As measured, RbN3 (Pm-3m) is found to have a melting point of 590 K.